Band gap
- RbPb₂Nb₃O₁₀: 2.6 eV
- SrSn0.8Al0.2O3: 4.0 eV
- Ba₃In₂Ag₂Se₂O₅: 1.44 eV
- Sm₄Se₃O₄: 1.9 eV